| formula | value [A per unit Sc fraction x], experimental |
|---|---|
| AlN (P63mc, film): Slope of the in-plane lattice constant a of wurtzite Al(1-x)Sc(x)N with Sc fraction x, from the linear fit 3.111 + 0.744x A for x up to 0.20; positive means Sc expands a | 0.744 |